compound	unit cell (lab-measured)
C8H8O8U (P-1, 296 K)	10.9 Å³ per atom